Tin monosulfide (SnS) is known to have a gap of approximately 1.08 eV.

CaMo₆S₈ is metallic, so its gap is 0 eV.

SnBi₂S₄ exhibits a gap of around 0.54 eV.

What is the gap of Mo₆S₆Br₂? It has none, as it is a metal.

RbBiGeS₄ is known to have a gap of about 2.23 eV.

How wide is the gap in Cs₂TiAg₂S₄? It's around 2.44 eV.

The accepted value for the gap of BaFe₂S₃ is 0.16 eV.

$E_g$(Ga₄SnS₇) = 3.1 eV.

With a gap of 2.66 eV, K₂Ag₂SnS₄ is a semiconductor.

Cu₂PbGeS₄ is a semiconductor with a gap of 1.55 eV.